Na4MgSi2Se6 has a wider band gap (2.85 eV) than Mg2Ge0.2Si0.8 (0.79 eV).